Band gap
- TmIn3: 0 eV
- ZnTm2S4: 3.6 eV